HgSb4S8 and Na8Pb2(Ge2S6)2 have band gaps of 1.68 and 2.43 eV, respectively.

For VTa3S6, the band gap is zero.

The valence and conduction bands of TlS2 are separated by 1.4 eV.

ThSO is characterized by a band gap of about 2.22 eV.

CdIn2Se2S2 possesses a band gap of about 1.95 eV.